Another example is BaCd₂P₂, with a band gap of approximately 1.46 eV. BaPrCuS₃ has a band gap of 2.1 eV. BaTiO₃ (Eg = 3.22 eV) is a wide-gap material. Cu₂BaSnS₄ and BaS have band gaps of 1.95 and 3.8 eV, respectively. BaFMgBi is a semiconductor. Its band gap is 0.9 eV. Eg(Ba₂SnS₃F₂) = 3.21 eV. BaTi₂O₅ is characterized by a band gap of 3.4 eV. BaZr0.96Fe0.04O3 is a wide-gap material with a band gap of 3.4 eV. BaSn₃ is metallic, so its band gap is 0 eV.